germanium diiodide (GeI2)
Band gap: 2.59 eV

Cs2Au2I6
Band gap: 1.31 eV

Cs4PbI6
Band gap: 3.38 eV

Tl6SI4
Band gap: 2.04 eV

SnSe0.87S0.1I0.03
Band gap: 0.93 eV

BiOBr0.125I0.875
Band gap: 1.75 eV